What is the bandgap of LaS₃Y? It is about 2.0 eV.

LaCo₉Si₄ has a bandgap of 0 eV. It is a metal.

La₂Sn₂O₇ is characterized by a bandgap of 4.5 eV.

The bandgap of LaAl₃Au is 0 eV, as it is metallic.